LiBiO3 is a semiconductor whose band gap is 1.63 eV. The conduction band of BiCuOS0.5Se0.5 lies around 0.89 eV above its valence band. TlBiS2's band gap is 0.4 eV. For YbV2BiO8, the band gap is 2.6 eV. $E_g$(Be2SiO4) = 8.5 eV. With a band gap of approximately 4.9 eV, BeGeN2 is a wide-gap material. Zn0.59Be0.41Se has a band gap of around 3.64 eV. KBe2BO3F2 ($E_g$ = 8.43 eV) is an insulator. RhBe2 is a metallic conductor, and has no band gap. BeS is characterized by a band gap of around 5.5 eV.